Ba₂ScSbO₆ is a wide-gap material whose energy gap is around 4.2 eV.

For Pr₂TeO₆, the energy gap is 3.7 eV.